Table 1. Gap of some solids
Material	$E_g$ (eV)
NaBi(WO₄)₂	3.47
Eu₂O₃	4.3
Ba₃Ge₂O₄Te₃	2.08
ZnO	3.35
CoTeO₄	2.42
SrCu₂O₂	3.3
BaO	4.0
LiGaO₂	5.6
LaVO₃	1.1
Ba₂MgMoO₆	2.7